Table 2. Band gap of some solids
Material	$E_g$ (eV)
PbBr2	4.23
K2PdBr4	1.82
Na2FeH4C5(N2O)3	2.45
Rb2PdC2	2.77
C18H10Cl2O2S2	2.08
C7H8N2O2	2.49